Take the bandgap of Ba3GeTeS4 to be about 2.5 eV. Ba2GaSe4 is a semiconductor with a bandgap of approximately 1.63 eV.